Cs2Sb2Sn3S10 has a band gap of 2.34 eV.

The band gap is 0.88 eV in RbSb, against 0.13 eV in DyNiSb.

Cobalt sulfoantimonide is a semiconductor whose band gap is about 0.69 eV.

Copper antimony diselenide is a semiconductor whose band gap is 1.1 eV.

Cu3SbSe4 has a band gap of about 0.31 eV.

The accepted value for the band gap of TlSbP2S6 is around 2.34 eV.

La4FeSb2S10's band gap is about 1.0 eV.

Sb2Os has a band gap of around 0.2 eV.

How wide is the band gap in Sn2SbS1.5Se0.5I3? It's 1.55 eV.